Table 3. Gap of some solids
Material	E_g (eV)
RuS1.92	1.29
LuRu2	0
CeRu3Si2	0
RuS1.96	1.38
Cu0.65Ga0.615Ge0.375S2	2.36
zinc disulfide (ZnS2)	2.7